Experimental results

## YFe2Zn20 (Fd-3m, cubic CeCr2Al20-type)
Lab-measured results
unit cell: a = 14.1 Å

## VH10SO10 (P21/c)
Lab-measured results
unit cell: 9.28 Å³ per atom

## RbCrClO3 (P21/c)
Lab-measured results
unit cell: 20.33 Å³ per atom

## Ba7Ir6O19 (C2/m)
Lab-measured results
unit cell: 14.58 Å³ per atom

## CsH (Fm-3m, powder, 300 K)
Lab-measured results
unit cell: a = 6.39 Å

## Hf3Zr(SiO4)4 (I41/amd)
Lab-measured results
unit cell: a = 6.581 Å, c = 5.97 Å

## In4CuAg3Te8 (I-42d)
Lab-measured results
unit cell: a = 6.367 Å, c = 12.602 Å

## TePt (R-3m)
Lab-measured results
unit cell: a = 3.963 Å, c = 19.98 Å, 22.65 Å³ per atom

## MoSi2 (P6422)
Lab-measured results
unit cell: a = 4.64 Å

## AlAg2 (P63/mmc)
Lab-measured results
unit cell: a = 2.878 Å, c = 4.615 Å

## Na7Co2O6 (C2/c)
Lab-measured results
unit cell: 14.47 Å³ per atom

## Ti0.88Si0.88Ni6.24 (Pm-3m)
Lab-measured results
unit cell: a = 3.55 Å

## WS2 (C2/m)
Lab-measured results
unit cell: a = 12.87 Å, b = 3.23 Å, c = 5.71 Å

## AlPO4 (C2/c)
Lab-measured results
unit cell: 22.51 Å³ per atom

## C10H14N4NiO10 (P-1, 296 K)
Lab-measured results
unit cell: 9.80 Å³ per atom

## C11H8ClN3O (P-1, 173 K)
Lab-measured results
unit cell: 10.67 Å³ per atom

## LiPH6C3O7 (P-1, 85 K)
Lab-measured results
unit cell: 9.61 Å³ per atom

## B2H4C6SeN2Cl6 (C2/c, 296 K)
Lab-measured results
unit cell: 16.10 Å³ per atom

## SrN2O6 (Pa-3)
Lab-measured results
unit cell: a = 7.781 Å, 13.09 Å³ per atom

## UAu2Si2 (I4/mmm, 295 K)
Lab-measured results
unit cell: a = 4.213 Å, c = 10.31 Å

## C3H6O4NS (P-1, 100 K)
Lab-measured results
unit cell: 9.62 Å³ per atom

## Ca3SnO (Pm-3m, 295 K)
Lab-measured results
unit cell: a = 4.827 Å

## Ta1.03Se2 (P-6m2, 4-layer polytype, 295 K)
Lab-measured results
unit cell: c = 25.436 Å

## Sr2Nb5O9 (P4/mmm, 293 K)
Lab-measured results
unit cell: a = 4.141 Å, c = 12.044 Å, 12.91 Å³ per atom